| Compound | Band-gap energy (eV) |
|---|---|
| RuS1.96 | 1.38 |
| elemental ruthenium (Ru) | 0 |
| Zr2Ru3Si4 | 0 |
| ruthenium diboride | 0 |
| PrRu4Sb12 | 0 |
| LaRu2 | 0 |
| calcium ruthenium trioxide | 0 |
| URuSn | 0 |
| RuGe | 0.15 |
| Nb0.6Ru0.4 | 0 |